Laboratory data

| composition | hole mass [mₑ], experimental |
|---|---|
| SnS (Pnma, along a, at room temperature, by infrared measurements, on a single crystal) | 1 |